formula	quadrupole splitting (measured) [mm/s]
Ba3NbFe3Si2O14 (P321, at 27 K, by Mössbauer spectroscopy, for Fe)	1.29
Fe2N (Pbcn, at room temperature, by Mössbauer spectroscopy, on a powder, for Fe)	0.28